Measured properties

Ca3GeH12S2O17 (P63/mmc, 296 K) by measurement -> unit cell a = 8.53 Å, c = 10.8 Å, 9.7 Å³ per atom
ErSb (Fm-3m) by measurement -> unit cell a = 6.11 Å, 28.5 Å³ per atom
Ba2H3Br (P-3m1) by measurement -> unit cell a = 4.45 Å, c = 7.54 Å, 21.6 Å³ per atom
La4Sb3 (I-43d, powder) by measurement -> unit cell a = 9.65 Å
SrZn2Ge2 (I4/mmm) by measurement -> unit cell a = 4.37 Å, c = 10.61 Å
SrPbO3 (Pnma, powder) by measurement -> unit cell c = 5.86 Å
V3Pt7 (Fm-3m) by measurement -> unit cell a = 3.87 Å
FeH2SO5 (C2/c, 193 K) by measurement -> unit cell 10.1 Å³ per atom